E_g(K2SbF2Cl3) = 4.01 eV. CrSb2 and Cs3Sb2I9 have energy gaps of 0.16 and 2.04 eV, respectively. Consider Cs3Bi1.2Sb0.8Br9, which has an energy gap of 2.47 eV. The energy gap is 1.56 eV in TlSbS2, against 1.13 eV in PbSb2S4. CrSbS3 has a 0.9 eV energy gap. For Sb2Se3, the energy gap is about 1.2 eV. Take the energy gap of Sr3SbN to be 1.15 eV. With an energy gap of about 1.0 eV, K2CsSb is a semiconductor.